The conduction band of CuTlTe2 lies 0.9 eV above its valence band.

Tl3VS4 exhibits a bandgap of around 1.8 eV.

Consider Tl2Ge2Se5, which has a bandgap of 2.0 eV.

For Tl3Y, the bandgap is zero.

TlHgCl3's bandgap is about 2.74 eV.

Tl2Au4S3 ($E_g$ = 1.63 eV) is a semiconductor.